With a band gap of 2.5 eV, Cd(LuS2)2 is a semiconductor. How wide is the band gap in Cd0.2945Hg0.7055Te? It's about 0.22 eV.